Laboratory data

WO3 (P21/c, film): Si content, as Si/(Si+W), at and above which the room-temperature structure of Si-doped WO3 films matches the monoclinic Pc phase better than the P21/n phase of undoped WO3 (films with 0, 2.3, 6.3, 7.7 and 10.9 at% Si were compared; the distortion grows gradually with Si) by measurement -> value 6 at% Si of cations